Some typical values of the bandgap are 1.6 eV for LaYbS3, 2.1 eV for YbFeO3, 4.9 eV for YbNbO4 and 4.9 eV for Yb2O3.